For YbZnSn, the band gap is zero. The band gap of YbAgGe is 0 eV, as it is metallic. The conduction band of YbTe lies 1.8 eV above its valence band. ZnYb2S4 possesses a band gap of approximately 2.5 eV.